[lab-measured] Sr5Al2Sb6 (Pnma, polycrystal, subtracted, 317 K): thermal conductivity = 0.882 W/(m K)
[lab-measured] Mn3Si2Te6 (P-31c, in the basal plane, 300 K): thermal conductivity = 1.76 W/(m K)
[lab-measured] AgSbTe2 (Fm-3m, 300 K): thermal conductivity = 0.65 W/(m K)
[lab-measured] Cu2ZnSnSe4 (I-4, 300 K): thermal conductivity = 3.3 W/(m K)